The conduction band of Ca2Ge7O16 lies around 5.5 eV above its valence band.

ScV0.6P0.4O4 is a wide-gap material with a band gap of 3.2 eV.

Another example is Na3BiO4, with a band gap of around 2.61 eV.

Pr2Ru2O7 possesses a band gap of 0.25 eV.

With a band gap of 5.4 eV, Zn2SiO4 is an insulator.

The valence and conduction bands of KClO4 are separated by about 6.0 eV.